| Material | Band gap (eV) |
|---|---|
| Ba2Si5N8 | 4.43 |
| CFe2Si2Y2 | 0 |